Band gap
- BN (hexagonal): 5.96 eV
- ThNCl: 3.79 eV
- Sr(ZnN)₂: 1.6 eV
- Y₂Ta₂O₅N₂: 2.2 eV
- TaON (P21/c): 2.4 eV
- C₁₆H₂₂Cl₆F₂N₂Sn: 4.24 eV